For BiSCl, the band gap is around 1.89 eV.

The band gap of NaBiO3 is about 2.6 eV.

CsBi4Te6 exhibits a band gap of approximately 0.1 eV.

SiBiTe3 exhibits a band gap of about 0.25 eV.

It takes 3.3 eV to lift an electron across the band gap of BaBi4Ti4O15.

For SrBi2O6, Eg = 1.93 eV.